The bandgap in AgCl amounts to 3.2 eV. Take the bandgap of CsPbBr2.1Cl0.9 to be approximately 2.47 eV. Eg(CsMgCl3) = 8.5 eV. The bandgap of CuCl is 3.4 eV. The bandgap in PbCl2 amounts to about 4.88 eV. Another example is Cs2BiAgCl6, with a bandgap of 2.77 eV.